Germanium monoselenide is a semiconductor whose bandgap is around 1.16 eV.

Cs₂HgGe₃S₈ is a wide-gap material with a bandgap of 3.27 eV.